Laboratory data

Researchers measured LiFeO2 (I41/amd, with Li and Fe exchanging sites, by differential thermal analysis, on a polycrystal) and found that its order-disorder temperature is 960 K.